The energy gap is 0 eV for CeRhSi3, 0 eV for LaRh2As2, 0 eV for SrRu2As2, 0 eV for LuB2Ru3, 1.3 eV for Mo4Ru2Se8 and 0 eV for CeRu2Si2.